formula	value (measured) [1e-4 1/K]
NaCl (Fm-3m, 300 K): Volume thermal expansion coefficient of NaCl at 300 K under a hydrostatic pressure of 4 kbar (down from 1.1752e-4 1/K at zero pressure)	1.0737
NaCl (Fm-3m, 300 K): Volume thermal expansion coefficient of NaCl at 300 K under a hydrostatic pressure of 8 kbar (down from 1.1752e-4 1/K at zero pressure)	0.98997